Reported measurements

Researchers measured KGdP4O12 (P21/c, 293 K) and found that its unit cell is 13.6 Å³ per atom.
Researchers measured Mg3P4H48N2O30 (C2/m, 293 K) and found that its unit cell is 8.6 Å³ per atom.
When Ni5Sb2 (C2) is measured, the unit cell is 13.6 Å³ per atom.
Researchers measured K3ReC4N4O2 (P-1) and found that its unit cell is 19.0 Å³ per atom.
Researchers measured Co4N (Pm-3m) and found that its unit cell is a = 3.74 Å.
When P4O7 (P21/c) is measured, the unit cell is 15.1 Å³ per atom.
When HfTe2 (P-3m1, monolayer, 1T) is measured, the unit cell is a = 3.97 Å.
When K2SiF6 (Fm-3m, powder) is measured, the unit cell is a = 8.13 Å.
When Ti2AlN (P63/mmc, powder) is measured, the unit cell is a = 2.99 Å.
When Cu2OSeO3 (P213, powder, cubic) is measured, the unit cell is a = 8.92 Å.
Researchers measured Mn0.3Zn0.7Co2O4 (Fd-3m) and found that its unit cell is a = 8.11 Å.
Researchers measured GdCd4B3O10 (Cm, 293 K) and found that its unit cell is 12.0 Å³ per atom.
When AlFe2Ni (Fm-3m, powder, 295 K) is measured, the unit cell is a = 5.74 Å.
Researchers measured H3C2O (P-1) and found that its unit cell is 9.4 Å³ per atom.
When Ca3(PO4)2 (R-3m, powder, 300 K) is measured, the unit cell is a = 5.25 Å, c = 18.69 Å.
When W (Im-3m, powder) is measured, the unit cell is a = 3.17 Å.
Researchers measured La3Tl (Pm-3m) and found that its unit cell is a = 5.06 Å, 32.4 Å³ per atom.
Researchers measured Tm0.1Y1.9O3 (Ia-3) and found that its unit cell is a = 10.6 Å.
Researchers measured Nb0.8Ti0.2S2 (R3m, 3-layer polytype) and found that its unit cell is a = 3.33 Å, c = 17.86 Å.
Researchers measured BaCeI4 (C2/c) and found that its unit cell is 40.1 Å³ per atom.
When H4C6SIClO2 (P21/c, 93 K) is measured, the unit cell is 14.2 Å³ per atom.
When LaAgSO (P4/nmm) is measured, the unit cell is a = 4.07 Å, c = 9.06 Å, 18.7 Å³ per atom.
Researchers measured BaSe (Fm-3m) and found that its unit cell is a = 6.59 Å.
Researchers measured Ti0.967Co0.033 (P6/mmm) and found that its unit cell is a = 4.62 Å, c = 2.83 Å.